| Crystal | Bandgap (eV) |
|---|---|
| GaAs0.2Sb0.8 | 0.68 |
| PbBi0.4Sb1.6Te4 | 0.16 |
| Y₂GdSbO₇ | 2.44 |
| Li₃Sb (hexagonal) | 1.0 |